composition, source, value [at% Ag]
"TePb (Fm-3m, 648 K): Solubility limit of Ag in rock-salt PbTe, dissolved as Ag2Te and in equilibrium with Ag2Te, at 375 °C; the solubility rises with temperature (endothermic dissolution)", experimental, 0.5